Pd2SnU2 is metallic, so its band gap is 0 eV.

LiPd2Ge has a band gap of 0 eV. It is a metal.

The band gap of UPd2Sn is 0 eV, as it is metallic.

LaPdSi3 has no band gap: it is a metal.

Pd3Te is a metal (E_g = 0 eV).

For Pd2Se, the band gap is zero.

LaPdBi is a narrow-gap material whose band gap is approximately 0.05 eV.

PdTh2 is metallic, so its band gap is 0 eV.

UPd2In is a metal, with no band gap.

The band gap of Bi2Pd is 0 eV, as it is metallic.